MgAlB4 has a band gap of 0 eV. It is a metal. Mn3AlN is metallic, so its band gap is 0 eV. Os4Al13 is a metal, with no band gap. CeAl3Ni2 is a metal (E_g = 0 eV). Take the band gap of (Al0.11Ga0.89)2O3 to be 4.88 eV. It takes 4.39 eV to lift an electron across the band gap of CuAlBr4. Gd3Al5O12 has a band gap of 5.87 eV. Take the band gap of CeFe2Al10 to be 0.06 eV. LiAl has no band gap: it is a metal. It takes 0.42 eV to lift an electron across the band gap of FeGa2.724Al0.276.